| Compound | Band gap (eV) |
|---|---|
| LiBa₂InS₄ | 3.05 |
| K₃Cu₃Th₂S₇ | 2.49 |
| CsAgCdS₂ | 2.42 |
| SiSn₂S₄ | 2.0 |
| BaPS₃ | 4.3 |
| SrTb₂S₄ | 2.88 |